Table 3. Band gap of some solids
Material	Eg (eV)
diindium tritelluride (In₂Te₃)	1.0
sodium indate	3.9
InAs0.81P0.19	0.56
In₄SnSe₄	1.6
BaSrInO₃F	4.08
silver indium ditelluride (AgInTe₂)	0.96